It takes about 2.23 eV to lift an electron across the band gap of LaFS0.11Se0.89.

For RuS1.96, E_g = 1.38 eV.

The band gap of Cu0.68Ga0.64Ge0.35S2 is approximately 2.3 eV.

The band gap in indium sulfide amounts to approximately 2.0 eV.